Bandgap
- Pb2V3Se5O18: 3.14 eV
- GeV4S8 (F-43m): 0.3 eV
- Ba2V2O7: 3.09 eV
- Lu0.5Pr0.5VO4: 3.21 eV
- VRu: 0 eV
- VH0.5: 0 eV